## Sr (Fm-3m)
Measured results
elastic constant C44: 9.9 GPa

## Na0.968Ca0.032Al0.968Mg0.032Si2O6 (C2/c)
Measured results
elastic constant C44: 85.8 GPa

## AlSb (F-43m)
Measured results
elastic constant C44: 40.8 GPa

## NaBr (Fm-3m, 300 K)
Measured results
elastic constant C44: 9.98 GPa

## Sb (R-3m, 295 K)
Measured results
elastic constant C44: 39.5 GPa

## Mg0.98Mn0.02O2H2 (P-3m1, brucite, trigonal, 300 K)
Measured results
elastic constant C44: 22.8 GPa

## EuTe (Fm-3m, 77.6 K)
Measured results
elastic constant C44: 16.3 GPa

## SiO2 (P43212)
Measured results
elastic constant C44: 67.2 GPa

## NiO (Fm-3m, 298 K)
Measured results
elastic constant C44: 105 GPa

## VSi2 (P6422)
Measured results
elastic constant C44: 135.7 GPa

## NaBr (Fm-3m, 300 K)
Measured results
elastic constant C44: 9.95 GPa

## ZnSb (Pbca, 300 K)
Measured results
elastic constant C44: 21.6 GPa

## Mn0.98Mg0.01Ca0.01CO3 (R-3c)
Measured results
elastic constant C44: 44.5 GPa

## HgSe (F-43m, 0 K)
Measured results
elastic constant C44: 23.07 GPa

## ThO2 (Fm-3m, at room temperature, by time-domain Brillouin scattering, on a single crystal)
Measured results
elastic constant C44: 79.5 GPa

## CaF2 (Fm-3m)
Measured results
elastic constant C44: 33.78 GPa

## Nb0.47Mo0.53 (Im-3m, 298 K)
Measured results
elastic constant C44: 65.47 GPa

## V3Ge (Pm-3n, at room temperature, by ultrasonic pulses, on a single crystal)
Measured results
elastic constant C44: 69.8 GPa

## Bi2Ga4O9 (Pbam, 295 K)
Measured results
elastic constant C44: 68.4 GPa

## CrSi2 (P6422)
Measured results
elastic constant C44: 149.1 GPa

## YCu (Pm-3m, 300 K)
Measured results
elastic constant C44: 32.3 GPa

## Eu3Fe5O12 (Ia-3d)
Measured results
elastic constant C44: 76.2 GPa

## CuZn (Pm-3m)
Measured results
elastic constant C44: 82.4 GPa

## LiNbO3 (R3c, 296 K)
Measured results
elastic constant C44: 59.73 GPa

## Mo (Im-3m, body-centered cubic)
Measured results
elastic constant C44: 109 GPa

## Ca5P3O12F (P63/m, by ultrasound, on a single crystal)
Measured results
elastic constant C44: 42.8 GPa

## NaNO3 (R-3c, by ultrasonic pulse echo, on a single crystal)
Measured results
elastic constant C44: 12 GPa

## Gd2SiO5 (P21/c)
Measured results
elastic constant C44: 78.8 GPa

## HfC (Fm-3m)
Measured results
elastic constant C44: 180 GPa

## Mo5SiB2 (I4/mcm)
Measured results
elastic constant C44: 174 GPa

## NbO2 (I41/a, 295 K)
Measured results
elastic constant C44: 94 GPa

## KI (Fm-3m)
Measured results
elastic constant C44: 3.64 GPa